Experimental results

[measured] V2GeN (P63/mmc, polycrystal, 300 K): resistivity = 80 μΩ cm
[measured] Na3Si17 (Fd-3m, 300 K): resistivity = 72 μΩ cm
[measured] Cu12Sb4S13 (I-43m, polycrystal, 295 K): resistivity = 1010 μΩ cm
[measured] FeGe (P6/mmm, hexagonal kagome (CoSn type), in the basal plane, 300 K): resistivity = 150 μΩ cm
[measured] V2AlC (P63/mmc, 295 K): resistivity = 26 μΩ cm
[measured] Ga (Cmce, polycrystal, 273 K): resistivity = 14 μΩ cm
[measured] Ni (Fm-3m, polycrystal, 293 K): resistivity = 6.9 μΩ cm
[measured] PtCoO2 (R-3m, delafossite, in the basal plane, 295 K): resistivity = 2.1 μΩ cm
[measured] Pr(Sb3Ru)4 (Im-3, 300 K): resistivity = 632 μΩ cm
[measured] Pd0.985Au3.015 (Fm-3m, 293 K): resistivity = 11 μΩ cm
[measured] Mo0.3Ta0.7 (Im-3m, 273 K): resistivity = 23 μΩ cm
[measured] CsFe2As2 (I4/mmm, 122-type iron pnictide, 300 K): resistivity = 590 μΩ cm
[measured] CrSb (P63/mmc, 300 K): resistivity = 57 μΩ cm
[measured] Al13Co4 (Pmn21, along c, 295 K): resistivity = 180 μΩ cm
[measured] Co2FeGa (Fm-3m, polycrystal, 295 K): resistivity = 20 μΩ cm
[measured] Na8Ga4.94Si41.06 (Pm-3n, type-I clathrate, 300 K): resistivity = 720 μΩ cm